formula & method & static permittivity \\
\hline
LiNbO3 (R3c, ferroelectric, single domain, along c) & experiment & 27 \\
Mg0.95Ni0.05TiO3 (R-3, ilmenite) & experiment & 17.35 \\